For LaNiSi, the band gap is zero. LaRu4As12 is a metal, with no band gap. The accepted value for the band gap of La3Se4Cl is 1.75 eV. LaRu2 is a metal, with no band gap. La2O3 is an insulator. Its band gap is 6.0 eV. IrLaSi2 is a metal (Eg = 0 eV).